The forbidden gap in SrNbO2N amounts to 1.8 eV. The forbidden gap in CrVO4 amounts to around 2.6 eV. Bi2TeO5 is characterized by a forbidden gap of 3.21 eV. The conduction band of Nb2O5 lies 3.4 eV above its valence band. TeO2 has a forbidden gap of approximately 3.8 eV. Take the forbidden gap of GeFe2O4 to be 2.3 eV.